| Crystal | $E_g$ (eV) |
|---|---|
| CeCu2Ge2 | 0 |
| cerium diantimonide (CeSb2) | 0 |
| Ce4Se3O4 | 1.69 |
| Ce2Zn17 | 0 |
| CePd2In | 0 |
| CsCe2CuSe4 | 1.55 |